CsZn0.25W1.75O6 has a 3.5 eV band gap. KY(WO₄)₂ has a 4.3 eV band gap.